TaGe1.5Si0.5 is a metal, with no gap.

What is the gap of triniobium germanide? It has none, as it is a metal.

Copper cadmium germanium selenide is a semiconductor with a gap of about 1.2 eV.

CeRu2Ge2 is metallic, so its gap is 0 eV.

SrGeO3 (Pm-3m) ($E_g$ = 2.7 eV) is a semiconductor.

Copper germanium sulphide's gap is 1.59 eV.